Experimental results

Q: What unit cell has been measured for PdAsSe (P213)?
A: a = 6.095 Å.

Q: What unit cell has been measured for Gd0.94Eu0.06VO4 (I41/amd, nanostructure)?
A: a = 7.2 Å, c = 6.37 Å.